Experimental results

Ni3P2O8 (P21/c) by measurement -> unit cell 10.6 Å³ per atom